lanthanum sesquicarbide (La₂C₃)
Bandgap: 0 eV

KLaTiO₄
Bandgap: 4.09 eV

lanthanum tristannide (LaSn₃)
Bandgap: 0 eV

Sr0.93La0.07TiO3
Bandgap: 3.15 eV